Forbidden gap
- Sr2V2Se3O13: 2.96 eV
- Cu2.05Mn0.98Sn0.99Se4: 1.21 eV
- GaTe0.65Se0.35: 1.8 eV
- Pd2Se: 0 eV